Measured properties

formula & method & value [GPa] \\
\hline
Li3Sb (P63/mmc, powder): Applied pressure under which hexagonal Li3Sb (P63/mmc) transforms almost completely to the denser cubic Fm-3m phase within 20 s at room temperature (an upper bound on the transition pressure). Applied by pressing powder in a steel die (not truly hydrostatic), with X-ray diffraction after release & experiment & 1 \\
LaPt2Si2 (P4/nmm, CDW phase to CaBe2Ge2-type without CDW): pressure above which CDW order vanishes at low temperature & experiment & 2.4 \\
ScFe2 (P63/mmc, polycrystal, 300 K): Approximate applied pressure above which C14 ScFe2 at 300 K changes from ferromagnetic to antiferromagnetic order (6h Fe moments parallel within a plane and opposite between planes, 2a Fe non-magnetic; order inferred from Mössbauer spectra by analogy with TiFe2) & experiment & 30 \\
ReB2 (P63/mmc, powder, 298 K): Resistance of the cell volume to hydrostatic pressure, -V dP/dV at zero pressure (isothermal bulk modulus), from a Birch-Murnaghan fit of volumes over 0 to 41.8 GPa at 25 degC with its pressure derivative fixed at 4 & experiment & 361 \\
TiH2 (I4/mmm): Zero-pressure bulk modulus K0 = -V dP/dV of tetragonal I4/mmm TiH2, from a third-order Birch-Murnaghan fit of cell volume against pressure up to 90 GPa (fitted with K0' = 3.3; uncertainty 7 GPa) & experiment & 142 \\
V (Im-3m, 300 K): Approximate pressure above which single-crystal bcc vanadium distorts slightly to a rhombohedral lattice (primitive-cell angle falling below the cubic 109.47 degrees) on quasi-hydrostatic compression in mineral oil at 300 K & experiment & 40 \\
CaCuO2 (P4/mmm, 295 K): Bulk modulus B0 from a Birch-Murnaghan fit to the volume decrease under pressure from 6 to 30 GPa, at room temperature, above a reported isostructural transition at 3-6 GPa; the infinite-layer structure is kept to 30 GPa & experiment & 186 \\
C6H12 (P21/c, powder, 295 K): Approximate pressure at which cyclohexane was still monoclinic (P21/n) in a faster compression run at room temperature; beyond it the crystal became triclinic and stayed so on release to 3.5 GPa & experiment & 8.4 \\
CeO2 (Fm-3m, cubic fluorite): cubic fluorite to orthorhombic transition on compression & experiment & 30 \\
RuO2 (Pa-3): Pressure above which RuO2 that starts as rutile (distorted to the orthorhombic CaCl2 type from about 7 GPa) transforms to the cubic Pa-3 phase; the rutile-type forms are the stable ones below it & experiment & 12 \\
BaClF (P4/nmm): Linear modulus perpendicular to the c axis for hydrostatic pressure (not uniaxial stress), -dP/dln(a) at ambient conditions, from the measured elastic constants; positive means that a shrinks under pressure & experiment & 133 \\
WTe2 (Pmn21, orthorhombic Td to monoclinic 1T', 300 K): Td to 1T' structural transition, inferred from anomalies in optical parameters & experiment & 4.5 \\